For CF0.5, the forbidden gap is about 2.2 eV. Sr2SnSe3F2 has a forbidden gap of 2.24 eV. For EuH2, the forbidden gap is 1.85 eV. The forbidden gap in EuErCuSe3 amounts to 1.79 eV.